Laboratory data

AlH3 (R-3c, at 298.15 K, from the low-temperature heat capacity) by measurement -> standard entropy 30.6 J/(mol K)
TaC (Fm-3m, 298 K) by measurement -> standard entropy 42.28 J/(mol K)
LuFe2 (Fd-3m, 298 K) by measurement -> standard entropy 107 J/(mol K)
AlO(OH) (Pnma, 298.15 K) by measurement -> standard entropy 35.3 J/(mol K)